The conduction band of cesium bismuth bromide (Cs₃Bi₂Br₉) lies approximately 2.54 eV above its valence band.

For BiOBr0.625I0.375, Eg = 1.84 eV.

Rb₃Bi₂Br₉ possesses a forbidden gap of about 2.62 eV.

It takes approximately 7.6 eV to lift an electron across the forbidden gap of lithium bromide.

How wide is the forbidden gap in Cs3Bi1.34Sb0.66Br9? It's 2.49 eV.

Take the forbidden gap of CsSnBr₂Cl to be about 2.1 eV.